KCdCO3F is an insulator whose bandgap is approximately 5.11 eV.

KTbSe4 possesses a bandgap of about 1.65 eV.

Y3Ir is metallic, so its bandgap is 0 eV.

Ir has a bandgap of 0 eV. It is a metal.

UIrSi3 is a metal, with no bandgap.

What is the bandgap of Ir3Y? It has none, as it is a metal.

LaIrSi3 is a metal, with no bandgap.

The bandgap of CeIr2B2 is 0 eV, as it is metallic.

Li2IrSi3 is metallic, so its bandgap is 0 eV.

Ge5Ir3La2 is metallic, so its bandgap is 0 eV.